| Material | Eg (eV) |
|---|---|
| ytterbium (Yb) | 0 |
| ZnYb2S4 | 2.5 |
| ytterbium manganite | 1.35 |
| YbCu2Si2 | 0 |
| YbNi2 | 0 |
| YbFe4P12 | 0 |
| ytterbium telluride | 1.8 |
| AuZn3 | 0 |
| ZnTm2S4 | 3.6 |
| zinc germanium diphosphide (ZnGeP2) | 2.2 |